Reported measurements

- BaRuO3 (P63/mmc, 4-layer polytype, powder, along c, 323 to 873 K): linear thermal expansion coefficient (experimental) 14.1 10⁻⁶/K
- MgSO4 (Cmcm, powder, along c, 300 K): linear thermal expansion coefficient (experimental) 24.3 10⁻⁶/K
- U3Si2 (P4/mbm, powder, 300 to 1073 K): linear thermal expansion coefficient (experimental) 15.8 10⁻⁶/K
- Al4SiC4 (P63mc, polycrystal, 295 to 1473 K): linear thermal expansion coefficient (experimental) 7.16 10⁻⁶/K